La₃Se₄Cl ($E_g$ = 1.75 eV) is a semiconductor.

Consider CuGaSnSe₄, which has a bandgap of 1.42 eV.